Laboratory data

- ZrS2 (P-3m1, 1T trigonal (phase I)): phase I to monoclinic, inert gas pressure medium: value (lab-measured) 3 GPa
- Li (Im-3m, 298 K): Approximate pressure at which bcc Li transforms to fcc on compression at 298 K: value (lab-measured) 7.5 GPa
- Na (Fm-3m, fcc to cI16): fcc to cI16: value (lab-measured) 103 GPa
- Ag3Co(CN)6 (P-31m, powder, trigonal, 300 K): trigonal to monoclinic: value (lab-measured) 0.19 GPa
- Y (R-3m, powder, distorted fcc to oF16, 300 K): onset of distorted fcc (hR24) to oF16 on compression: value (lab-measured) 106 GPa
- CaMoO4 (I41/a): Approximate pressure at which tetragonal scheelite CaMoO4 transforms to the monoclinic fergusonite structure on compression: value (lab-measured) 15 GPa
- Te2Mo (P21/m, 135 K): Approximate hydrostatic pressure at which monoclinic 1T'-MoTe2 forms from the low-temperature orthorhombic Td phase at 135 K, on increasing pressure (pressure stabilises the monoclinic phase): value (lab-measured) 0.8 GPa
- SF6 (Im-3m): Pressure at which compressed SF6 changes from the orientationally disordered body-centred cubic phase I to the ordered monoclinic C2/m phase II: value (lab-measured) 2 GPa
- In2Au (Fm-3m): Pressure near which the measured pressure-volume curve of fluorite AuIn2 shows an anomaly, with no change of crystal structure (assigned to an electronic topological transition): value (lab-measured) 2.7 GPa
- BaMoO4 (I41/a, powder): Zero-pressure bulk modulus of scheelite BaMoO4 from the fall of its volume under hydrostatic pressure up to about 5.8 GPa (second-order Birch-Murnaghan fit, K' = 4): value (lab-measured) 56 GPa
- Zr (P63/mmc, 298 K): Approximate pressure at which hcp (alpha) Zr transforms to the omega phase on room-temperature compression, with a 1.4% drop in volume: value (lab-measured) 5.5 GPa
- CdAl2S4 (I-4, powder, 300 K): Zero-pressure bulk modulus B0 from a third-order Birch-Murnaghan fit of cell volume against hydrostatic pressure in the defect chalcopyrite phase (B0' = 5.4): value (lab-measured) 41.2 GPa